The accepted value for the bandgap of Cu3AsS3 is about 1.0 eV.

Lead hexathiohypodiphosphate has a 2.57 eV bandgap.

Mn3As2H26S8N10 has a bandgap of 2.46 eV.

CsAgCdS2 is a semiconductor. Its bandgap is 2.42 eV.

ZnIn2S4 (hexagonal) exhibits a bandgap of 2.29 eV.

The accepted value for the bandgap of BiCuSO is approximately 1.07 eV.